Table 3. Band gap of some solids
Material	$E_g$ (eV)
Na₂GeSe₃	2.6
NaSb	0.82
NaSn₂As₂	0
NaK₃Sn₃Se₈	2.2
BiNa	0
Cs₂NaYI₆	3.65